Experiment gives NaAg2 (Fd-3m, polycrystal, calorimetric) a Debye temperature of 233 K.

Experiments find that Ba2FeReO6 (Fm-3m, from the low-temperature heat capacity, on a polycrystal) has a Debye temperature of 354 K.

Experiment gives Ba (Im-3m) a Debye temperature of 111 K.

Experiment gives Pt (Fm-3m, from the heat capacity) a Debye temperature of 235 K.